Table 5. Band gap of some solids
Material	E_g (eV)
ZnRh2O4	2.2
Li0.5Zn0.5Ge1.5Ga0.5N3	3.27
Cu2ZnSnS1.84Se2.16	1.27
Cd0.9482Zn0.0518Te	1.54